The conduction band of zirconium tungstate lies around 4.0 eV above its valence band.

What is the forbidden gap of Zr3Al? It has none, as it is a metal.

Another example is zirconium silicate, with a forbidden gap of 6.5 eV.

The accepted value for the forbidden gap of ZrSnS3 is about 1.16 eV.